Another example is CsPbBr2.1Cl0.9, with a band gap of 2.47 eV. It takes 4.37 eV to lift an electron across the band gap of Cs₄PbCl₆.